Table 4. Gap of some solids
Material	Eg (eV)
yttrium monobismuthide (YBi)	0
C₁₈H₄₂Bi₂I₉N₃	2.02